Reported measurements

- Mn3ReO6 (P21/c, powder, for Re, 10 K): ordered moment (experimental) 1 μB
- LaCo2P2 (I4/mmm, tetragonal, for Co): ordered moment (experimental) 0.4 μB
- In0.8Fe0.2Sb (F-43m, zinc blende, for Fe, 10 K): ordered moment (experimental) 3.6 μB
- CeScSi (P-1, powder, for Ce, 1.5 K): ordered moment (experimental) 1.51 μB
- Mn3SnC (Pm-3m, powder, cubic antiperovskite, for Mn, 6 K): ordered moment (experimental) 2.3 μB
- CaMnGe2O6 (C2/c, for Mn, 1.4 K): ordered moment (experimental) 4.1 μB
- Mn5Ge3 (P63/mcm, hexagonal D8_8 (Mn5Si3 type), for Mn, 2 K): ordered moment (experimental) 2.82 μB
- Sr2YRuO6 (P21/c, at a low temperature, for Ru): ordered moment (experimental) 1.85 μB
- Gd2SO2 (P-3m1, powder, for Gd, 1.8 K): ordered moment (experimental) 6.78 μB
- UGa2 (P6/mmm, for U): ordered moment (experimental) 3 μB
- NdN (Fm-3m, by neutron diffraction, on a powder, for Nd): ordered moment (experimental) 2.69 μB
- Ba2TmRuO6 (Fm-3m, at 10 K, by neutron diffraction, on a powder, for Ru): ordered moment (experimental) 2.13 μB
- CuSeO3 (P21/c, the larger of two copper sites' moments, at 1.5 K, by neutron diffraction, on a powder and a single crystal, for Cu): ordered moment (experimental) 0.73 μB
- Cr2Se3 (R-3, for Cr, 6.5 K): ordered moment (experimental) 2.6 μB
- DyAl2 (Fd-3m, for Dy): ordered moment (experimental) 9.1 μB
- Yb2Ti2O7 (Fd-3m, at 0.06 K, by neutron diffraction, on a powder, for Yb): ordered moment (experimental) 0.95 μB